Li3CaMnN3
Gap: 1.19 eV

Li5GaSe4
Gap: 3.2 eV

lithium aluminum nitride (Li3AlN2)
Gap: 4.4 eV

LiBa2InS4
Gap: 3.05 eV

lithium zinc nitride (LiZnN)
Gap: 1.98 eV

lithium zinc phosphide
Gap: 2.04 eV

lithium gallium telluride
Gap: 2.31 eV

lithium thiogermanate (Li4GeS4)
Gap: 4.13 eV

LiGe2N3
Gap: 4.16 eV

lithium metagallate (LiGaO2)
Gap: 5.6 eV